| Material | Band gap (eV) |
|---|---|
| BaIn2Se4 | 2.62 |
| BaFe1.79Se3 | 0.3 |